Bandgap
- Mg2Ge0.2Si0.8: 0.79 eV
- Cu2MgSn3S8: 1.65 eV
- MgSiO3: 8.8 eV
- Mg3Sb1.1Bi0.9: 0.24 eV
- LiMgN: 3.3 eV
- HgMg3: 0 eV